{"formula": "ZrSe3 (P21/m, monoclinic quasi-1D ZrSe3)", "source": "lab-measured", "highest zone-centre phonon [cm⁻¹]": 300}
{"formula": "RbN3 (I4/mcm)", "source": "lab-measured", "highest zone-centre phonon [cm⁻¹]": 2008}
{"formula": "NbS2 (R3m, 3-layer polytype)", "source": "lab-measured", "highest zone-centre phonon [cm⁻¹]": 450}
{"formula": "Ba3Sr(MoO4)4 (I41/a)", "source": "lab-measured", "highest zone-centre phonon [cm⁻¹]": 892}